- CeIn5Rh (P4/mmm): Néel temperature of the incommensurate helical antiferromagnetic order in undoped CeRhIn5, the reference for Co substitution: value (measured) 3.8 K
- BaCoF4 (Cmc21, film, 100 nm): Temperature below which a weak-ferromagnetic (spin-canted) moment appears, the lower of two transitions absent in bulk, in a BaCoF4 film under anisotropic epitaxial strain in the (010) plane, not (001): c stretched by 1.4%, a compressed by 0.2%, out-of-plane b shortened by 0.5%: value (measured) 19 K
- MnCu2GeS4 (Pmn21, polycrystal): Néel temperature (antiferromagnetic order) of Cu2MnGeS4, with no Ge replaced by Si (x = 0): value (measured) 9 K
- Cs(OsO3)2 (Fd-3m, polycrystal): Superconducting transition temperature of CsOs2O6 at 6.2 GPa (diamagnetic onset), raised from 3.3 K at ambient pressure; it stays at about this value up to 8.2 GPa: value (measured) 8.8 K